Reported measurements

When La16Al13 (P-62m, powder, hexagonal La16Al13 type) is measured, the unit cell is a = 9.17 Å, c = 11.23 Å.
Researchers measured C6H20Cl2N2O10 (C2/c, 150 K) and found that its unit cell is a = 16.86 Å, b = 7.27 Å, c = 14.45 Å.
When YbPdAs (P-62m, powder, hexagonal ZrNiAl-type, 300 K) is measured, the unit cell is a = 7 Å, c = 3.91 Å.
Researchers measured Be2V (P63/mmc) and found that its unit cell is a = 4.39 Å, c = 7.14 Å.